| Crystal | Eg (eV) |
|---|---|
| KLaGeS4 | 3.4 |
| KYGeS4 | 3.15 |
| KCa2Nb3O10 | 3.5 |
| Kr | 11.61 |
| LaF3 | 9.7 |
| La3InO | 0 |